The bandgap is 1.15 eV for Ba0.35Sr0.65Si2, 0.16 eV for BaFe2S3, 2.18 eV for Li2BaSnSe4, 3.09 eV for Ba2V2O7, 3.9 eV for Ba2WO5, 1.57 eV for BaCu2Ge0.3Sn0.7Se4, 4.43 eV for BaGeOS2, 2.58 eV for BaCdGeS4, 1.3 eV for BaSi2 and 4.1 eV for BaAl2S4.